The energy gap is 3.35 eV for lanthanum hafnium oxynitride and 0 eV for Pd2HfIn.